Consider TiIrSb, which has an energy gap of 2.4 eV.

Iridium diphosphide is characterized by an energy gap of 1.1 eV.

The energy gap of iridium diselenide is 1.0 eV.

The conduction band of Pr3IrO7 lies around 0.5 eV above its valence band.

Ge10Ir4Lu5 has an energy gap of 0 eV. It is a metal.

What is the energy gap of Nb3Ir? It has none, as it is a metal.

Li2In2SiSe6 exhibits an energy gap of 2.54 eV.

Indium germanate's energy gap is 4.43 eV.

The accepted value for the energy gap of PbIn6Te10 is about 1.08 eV.

Sr2TaInO6 possesses an energy gap of 3.84 eV.